Na3Si17 is a metal ($E_g$ = 0 eV). Mn0.47Zn0.53SiN2 exhibits a band gap of approximately 3.8 eV. It takes about 2.26 eV to lift an electron across the band gap of MgY6Si2S14. Mg0.457Mn0.543SiN2 is characterized by a band gap of 3.6 eV. W3Si is a metallic conductor, and has no band gap. The valence and conduction bands of Ag8SiSe6 are separated by 0.97 eV. What is the band gap of Zr2Ru3Si4? It has none, as it is a metal. Barium disilicide (BaSi2) exhibits a band gap of about 1.3 eV. ReSi1.75 exhibits a band gap of 0.15 eV. How wide is the band gap in Si0.068Ge0.916Sn0.016? It's approximately 0.71 eV.